## Ti3AlC2 (P63/mmc, polycrystal)
Experimental results
nanoindentation hardness: 11.4 GPa

## CaAl2 (Fd-3m, polycrystal)
Experimental results
nanoindentation hardness: 4.9 GPa